Energy gap
- Se (hexagonal): 1.8 eV
- NbCu3Se4: 2.14 eV
- Dy4Ti(SeO)4: 0.31 eV
- ZrSe2: 1.2 eV
- Ga0.90In0.10Se: 1.92 eV
- K2Cd(SeO3)2: 4.77 eV